| Compound | Bandgap (eV) |
|---|---|
| TlGaS2 | 2.45 |
| In3GaAs4 | 0.57 |
| Ba4Ga4SnSe12 | 2.16 |
| Ag0.5Ga0.5Ge0.5Se2 | 1.86 |